The accepted value for the band gap of CdAg2(PS3)2 is about 2.49 eV. For CdSe0.4Te0.6, Eg = 1.4 eV. Cd0.2995Hg0.7005Te and ZnCd3O4 have band gaps of 0.23 and 2.8 eV, respectively. EuCdGeSe4 has a band gap of about 2.25 eV. CdTl2SnSe4's band gap is 1.39 eV. What is the band gap of Cd2Re2O7? It has none, as it is a metal. Cd4SiS6 has a band gap of 2.75 eV. Consider cadmium selenide, which has a band gap of 1.74 eV. Eg(copper cadmium tin selenide (Cu2CdSnSe4)) = 0.94 eV.